The forbidden gap is 3.59 eV for Cs2SnCl2.97Br3.03, 2.72 eV for CdSnSBr2, 1.48 eV for CrBr3, 3.4 eV for SnBr2, 2.82 eV for Ce3Br(SiS4)2, 2.6 eV for AgBr, 2.68 eV for TlBr, 3.1 eV for Ba1.812H2.618Br, 2.0 eV for NbBr5 and 1.6 eV for Cs2Au2Br6.